Some typical values of the band gap are 10.9 eV for rubidium calcium fluoride and 1.7 eV for dicalcium cuprate (Ca2CuO3).